compound, source, Grüneisen parameter
"La3Te4 (I-43d, 295 K)", lab-measured, 1.8
"Zn (P63/mmc, 298 K)", lab-measured, 1.9
"KCl (Fm-3m, 295 K)", lab-measured, 1.4
"Al (Fm-3m, 295 K)", lab-measured, 2.2